Band gap
- SrNi2P2: 0 eV
- NpPt3: 0 eV
- NpIr2: 0 eV
- Ti0.99Sn0.01O2: 3.32 eV